MgGa2Se4 (I-4)'s band gap is approximately 2.96 eV. MgB7 and Ba2MgMoO6 have band gaps of 1.9 and 2.7 eV, respectively. LaMgZn2 has a band gap of 0 eV. It is a metal.